It takes 2.2 eV to lift an electron across the bandgap of GaP0.8As0.2.

CePd2Ga is a metal ($E_g$ = 0 eV).

What is the bandgap of Cd2GaAgS4? It is about 2.28 eV.

Cu0.735Ga0.71Ge0.285S2 is a semiconductor whose bandgap is around 2.11 eV.

Going from GaAs0.25Sb0.75 to gallium fluoride (GaF3), the bandgap rises from 0.68 eV to 9.8 eV.